Experimental results

compound, source, unit cell
"TaInO4 (P2/c, powder)", measured, a = 4.83 Å
Ni4B3 (C2/c), measured, 8.5 Å³ per atom
"Hg3AsS4Cl (P63mc, 293 K)", measured, "a = 7.45 Å, c = 9.02 Å"
"CeCu2Ge2 (I4/mmm, powder)", measured, "a = 4.17 Å, c = 10.21 Å"
"TlCO2 (P21/c, 296 K)", measured, 15.9 Å³ per atom
"MnCu2SnC6Se5N6 (P21/c, 293 K)", measured, 25.2 Å³ per atom
Fe3N (P6322), measured, "a = 4.72 Å, c = 4.39 Å, 10.6 Å³ per atom"
Cs6K3AlSb4 (P63/mmc), measured, "a = 11.02 Å, c = 11.59 Å, 43.5 Å³ per atom"